| Material | Bandgap (eV) |
|---|---|
| La(CoB)2 | 0 |
| Co2Si | 0 |